Table 2. Band gap of some solids
Material	$E_g$ (eV)
AgGa0.5In0.5Se2	1.4
AgFeSe2	0.23
AgH3C4IN	2.92
AgBr	2.6
CsAgCdS2	2.42
Ag3SbS3	1.8